Experimental results

According to lab measurements, CdF2 (Fm-3m, at 632.8 nm) has a refractive index of 1.5726.

According to lab measurements, BPO4 (I-4, at 400 nm, along c) has a refractive index of 1.6117.

In the laboratory, SiC (P63mc, 4-layer polytype, along c, 300 K) shows a refractive index of 2.6041.

In the laboratory, NH3 (P213, film, at 670 nm, 95 K) shows a refractive index of 1.438.

In the laboratory, Y2O3 (Ia-3, polycrystal, at 1060 nm) shows a refractive index of 1.89.

In the laboratory, NH4ClO4 (Pnma, powder, at 589 nm, middle principal value) shows a refractive index of 1.483.

In the laboratory, Nd3Ga5O12 (Ia-3d, powder, at 589 nm) shows a refractive index of 1.985.

According to lab measurements, Ar (Fm-3m, film, at 406 nm, 30 K) has a refractive index of 1.29.

In the laboratory, S (Fddd, at 589.3 nm, least principal value) shows a refractive index of 1.958.

In the laboratory, BaZrSi3O9 (P-6c2, at 589 nm, in the basal plane) shows a refractive index of 1.675.

According to lab measurements, CsBrO3 (R3m, powder, at 589 nm, along c) has a refractive index of 1.601.

In the laboratory, BaCO3 (Pnma, at 589 nm, greatest principal value) shows a refractive index of 1.677.

According to lab measurements, Al0.419Ga0.581N (P63mc, film, at 1064 nm, along c) has a refractive index of 2.236.

In the laboratory, HfO2 (P21/c, film, at 550 nm, monoclinic) shows a refractive index of 2.01.

In the laboratory, Bi12SiO20 (I23, at 633 nm) shows a refractive index of 2.53.

According to lab measurements, TlCl (Pm-3m, at 589 nm) has a refractive index of 2.247.

In the laboratory, AlHO2 (Pnma, at 589 nm, middle principal value) shows a refractive index of 1.722.

According to lab measurements, MgH2SO5 (C2/c, at 589 nm, middle principal value) has a refractive index of 1.533.

In the laboratory, SiO2 (P42/mnm, at 589 nm, in the basal plane) shows a refractive index of 1.8.

According to lab measurements, Al0.234Ga0.766N (P63mc, at 632.8 nm, wurtzite (hexagonal), in the basal plane) has a refractive index of 2.294.

In the laboratory, Li3PO4 (Pmn21, at 589 nm, greatest principal value) shows a refractive index of 1.566.

According to lab measurements, NaCr(SiO3)2 (C2/c, at 589 nm, middle principal value) has a refractive index of 1.778.

According to lab measurements, Li2SO4 (P21/c, at 589 nm) has a refractive index of 1.465.

In the laboratory, Ca5P3O12F (P63/m, powder, at 589 nm, in the basal plane) shows a refractive index of 1.633.

According to lab measurements, Ca0.405Sr0.336Ba0.259F2 (Fm-3m, at 1539 nm) has a refractive index of 1.443.

In the laboratory, KMgF3 (Pm-3m, powder, at 589 nm) shows a refractive index of 1.404.

According to lab measurements, KGd(WO4)2 (C2/c, at 1060 nm, greatest principal value) has a refractive index of 2.05.

According to lab measurements, CsCdCl3 (P63/mmc, at 589 nm, in the basal plane) has a refractive index of 1.737.

In the laboratory, CH4N2O (P-421m, at 589 nm, along c) shows a refractive index of 1.603.

In the laboratory, Na2SO4 (Fddd, at 589 nm, least principal value) shows a refractive index of 1.464.

According to lab measurements, BaBr2(H2O)2 (C2/c, at 589 nm, least principal value) has a refractive index of 1.72.

In the laboratory, NaCr(SiO3)2 (C2/c, at 589 nm, greatest principal value) shows a refractive index of 1.781.